| Crystal | Gap (eV) |
|---|---|
| zirconium pentatelluride (ZrTe₅) | 0.07 |
| Os₂Zr | 0 |
| Fe0.17ZrSe2 | 0.43 |
| zirconium(IV) selenide | 1.2 |